Band gap
- C3H7NO2S: 4.68 eV
- SnS0.83Se1.17: 1.53 eV
- NiTa3S6: 0 eV
- Gd2SO2: 4.6 eV
- Eu2MnGe2S6O: 2.34 eV
- NaB3P2S10: 3.42 eV